The band gap of KHfCuS₃ is 1.7 eV.

$E_g$(C₁₆H₂₄Br₂Cl₂CuN₂) = 2.09 eV.

Europium dihydride (EuH₂) has a 1.85 eV band gap.

C₂₂H₁₄ (P-1) is a semiconductor whose band gap is approximately 1.78 eV.